Reported measurements

Researchers measured Rb8ThMo6O24 (C2/c, 293 K) and found that its unit cell is 18.09 Å³ per atom.
Researchers measured Sr2Li3NbN4 (Pnnm, 299 K) and found that its unit cell is a = 8.713 Å, b = 9.007 Å, c = 7.006 Å.